Band gap
- Na2In2GeS6: 3.17 eV
- Na3In2P3: 1.27 eV
- Na2KSb: 1.0 eV
- Pb0.975Na0.025Se0.5S0.25Te0.25: 0.28 eV